Take the band gap of NaYbSe2 to be around 1.9 eV. The conduction band of MgYb2S4 lies 2.5 eV above its valence band. What is the band gap of YbNbO4? It is around 4.9 eV. The band gap of YbRh2Si2 is 0 eV, as it is metallic. The band gap of YbAgCu4 is 0 eV, as it is metallic. Take the band gap of YbB6 to be approximately 0.3 eV. For YbSe, E_g = 1.35 eV. E_g(Yb2O3) = 4.9 eV. LaYbS3 (E_g = 1.6 eV) is a semiconductor. For YbC6, the band gap is zero.